[experimental] TiNi (P21/m): Latent heat absorbed on heating (positive = endothermic) at the martensite to cubic B2 austenite transition of Ti50Ni45Pd5, i.e. NiTi with 10% of the Ni replaced by Pd: value = 25.8 J/g
[experimental] KNO3 (Pnma, powder, orthorhombic phase II to trigonal phase I, 402 K): II -> I endothermic transition on heating at 129 C: value = 46.2 J/g